Values from experiment

Measurements on Na3AlF6 (P21/c, powder, monoclinic alpha phase, P21/n setting, 5 K) yield a unit cell of a = 5.39 Å, b = 5.6 Å, c = 7.76 Å.

Measurements on Zn2AsH3O6 (P21/c) yield a unit cell of 10.5 Å³ per atom.

By experiment, one obtains for ScAgSn (P-62m) a unit cell of a = 7.08 Å, c = 4.34 Å.

By experiment, one obtains for KDyMo2O8 (Pbcn, 100 K) a unit cell of a = 5.08 Å, b = 18.12 Å, c = 7.94 Å, 15.2 Å³ per atom.

By experiment, one obtains for GaAgP2Se6 (P-31c) a unit cell of a = 6.38 Å, c = 13.32 Å, 23.4 Å³ per atom.

By experiment, one obtains for SnS1.22Se0.78 (P-3m1, CdI2-type hexagonal) a unit cell of a = 3.71 Å.

By experiment, one obtains for BaSiP4H2O14 (P-1) a unit cell of 11.6 Å³ per atom.

By experiment, one obtains for Sr3V1.9Mo0.1O8.05 (R-3m, 295 K) a unit cell of a = 5.63 Å, c = 20.09 Å.

Measurements on CaH12CO9 (C2/c, 263 K) yield a unit cell of 8.4 Å³ per atom.

Measurements on LuAsO4 (I41/amd) yield a unit cell of a = 6.95 Å, c = 6.23 Å.

Measurements on Li4NpO5 (I4/m, powder, 298 K) yield a unit cell of a = 6.7 Å, c = 4.42 Å.

By experiment, one obtains for CuH8C3Br2N (P21/c, 293 K) a unit cell of 11.3 Å³ per atom.

By experiment, one obtains for NdB5IO11 (P21/c, 100 K) a unit cell of 14.7 Å³ per atom.

Measurements on Sr2GaO3CuS (P4/nmm, powder) yield a unit cell of a = 3.86 Å.

By experiment, one obtains for Dy2Ni2Al (Immm, polycrystal) a unit cell of c = 8.32 Å.

Measurements on C7ClF4N (Pca21, 180 K) yield a unit cell of a = 11.79 Å, b = 6.23 Å, c = 10.03 Å.